- Cr (Im-3m): Néel temperature (spin-density-wave antiferromagnetic order) of bulk Cr with 2.9 at.% Co; pure Cr orders at 311 K: value (measured) 320 K
- BaSi2 (Pnma): Superconducting onset temperature of BaSi2 after the change from the orthorhombic Pnma phase (an n-type semiconductor) to the trigonal P-3m1 phase, which is a hole metal with no band gap: value (measured) 6.8 K
- MnNi3 (Pm-3m): Curie temperature (ferromagnetic order with some antiparallel Mn pairs) of partly disordered MnNi3 with 40% of the Mn replaced by Al: value (measured) 464 K
- LaFeSi (P4/nmm): Néel temperature of LaMnSi, the end member with all Fe of LaFeSi replaced by Mn (x = 1); C-type antiferromagnetic order with Mn moments along c: value (measured) 295 K
- BiI (C2/m): Temperature of the first-order stacking-order transition on heating, from alpha-Bi4I4 (C2/m, double-layer stacking, stable below) to beta-Bi4I4 (C2/m, single-layer stacking, stable above); the reverse occurs at about 297 K on cooling: value (measured) 303 K
- MnSe (Fm-3m, powder): Approximate Néel temperature (antiferromagnetic order along [111]) of rock-salt MnSe with 30% of the Se replaced by Te: value (measured) 130 K
- YVO3 (Pnma): Neel temperature of YVO3, below which the V spins order antiferromagnetically, mainly C-type (antiparallel within each V plane, parallel from plane to plane): value (measured) 116 K
- MnSi (P213): Helimagnetic ordering temperature under a hydrostatic pressure of 10.2 kbar (29.07 K at ambient pressure): value (measured) 13.5 K
- LaAlO3 (R-3c, powder): Approximate temperature of the first-order structural transition from orthorhombic Pbnm (stable below) to rhombohedral R-3c (stable above) in LaAl1-xGaxO3 with Ga fraction x = 0.85, against about 430 K at x = 1 (the source's abstract gives 165 K for x = 0.85): value (measured) 180 K
- SiO2 (P6222): Temperature of the displacive alpha-quartz to beta-quartz transition (beta is the phase above it) with 24% of the Si replaced by Ge: about 1300 +/- 50 K, up from 846 +/- 1 K in pure SiO2, so Ge makes the beta phase less stable relative to alpha. The value is the transition temperature itself, not the shift: value (measured) 1300 K
- KCrS2 (R-3m): Néel temperature of KCrS2, below which the Cr spins are parallel within each Cr plane and alternate in sign from one plane to the next (A-type antiferromagnet): value (measured) 38 K
- Nd (P63/mmc, polycrystal): Néel temperature (antiferromagnetic order) of dhcp Nd with 25 at.% of the Nd replaced by La, down from 19 K in pure Nd: value (measured) 12.8 K